The bandgap of InSb₂S₄Cl (1.8 eV) is narrower than that of ZnGa₆Pb₅S₁₅ (2.32 eV).

The bandgap in GaNb₄S₈ amounts to 0.13 eV.

For MnAs₃H₄S₆N, the bandgap is around 2.08 eV.

It takes around 2.1 eV to lift an electron across the bandgap of ZrS₃.

Pb₅S₂I₆ possesses a bandgap of approximately 1.8 eV.